For LiNb0.94Ta0.06O3, $E_g$ = 3.87 eV. For Zr0.25Nb0.75, the band gap is zero. With a band gap of 3.7 eV, KNb3O8 is a wide-gap material. Nb3Ga has no band gap: it is a metal.